Bi₂Ga₄O₉ is a semiconductor whose band gap is 2.75 eV.

What is the band gap of La₂CrO₆? It is 2.39 eV.

Gd₂O₃ is an insulator. Its band gap is about 5.3 eV.

La₅Cu₆O₄S₇ ($E_g$ = 2.0 eV) is a semiconductor.

The conduction band of RbVO₃ lies approximately 3.1 eV above its valence band.

HoFe0.5Cr0.5O3 is known to have a band gap of 1.94 eV.

ZnFe₄CoO₈ is a semiconductor whose band gap is around 1.31 eV.

For Y₂Ir₂O₇, the band gap is around 0.4 eV.

$E_g$(CuRhO₂) = 1.9 eV.

For Ag₅IO₆, the band gap is around 1.4 eV.